Values from experiment

According to lab measurements, AgTeNO5 (Pbcn) has a unit cell of a = 5.67 Å, b = 14.2 Å, c = 5.23 Å, 13.2 Å³ per atom.